For YMg2Cu9, the band gap is zero.

With a band gap of 0.6 eV, YCuTe2 is a semiconductor.